Values from experiment

formula, source, unit cell
"C3H4O4N8 (P-1, 293 K)", measured, 10.85 Å³ per atom
LaP (Fm-3m), measured, a = 6.025 Å
"AlN (P63mc, film)", measured, "a = 3.103 Å, c = 4.99 Å"
"La2CuSbS5 (Ima2, 293 K)", measured, "a = 13.382 Å, b = 7.558 Å, c = 7.635 Å"
"ZrFe2Zn20 (Fd-3m, polycrystal)", measured, a = 13.941 Å
"ThMn2Ge2 (I4/mmm, powder)", measured, "a = 4.084 Å, c = 10.93 Å"
"C4H8O3N2 (P21, 90 K)", measured, 8.03 Å³ per atom
CsAg5Te3 (P42/mnm), measured, "a = 14.672 Å, c = 4.601 Å, 27.51 Å³ per atom"